The bandgap is 3.5 eV in NiBr2, against 2.47 eV in Cs3Bi0.96Sb1.04Br9.